Some typical values of the gap are 2.5 eV for Li2ZnGeSe4 and 1.66 eV for Tl0.9In0.9Sn0.1Se2.